Values from experiment

LaFe4P12 (Im-3, at low temperatures, by thermal-relaxation calorimetry, on a polycrystal) | experimental | Sommerfeld coefficient 52 mJ/(mol K²)